PbTe0.6Se0.35S0.05's band gap is approximately 0.31 eV. Cd3In2Te6 is a semiconductor with a band gap of around 1.16 eV.